The band gap is 2.8 eV for Sc₂S₃, 0 eV for ScAu, 1.75 eV for Lu0.5Sc0.5FeO3, 3.09 eV for Ba₃Sc₂Cu₂Se₂O₅, 3.5 eV for ScBr₃, 2.3 eV for CdSc₂S₄, 0 eV for ScGa₃, 0 eV for PdSc, 6.0 eV for Y₃Sc₂Al₃O₁₂ and 2.13 eV for Sc₂Se₃.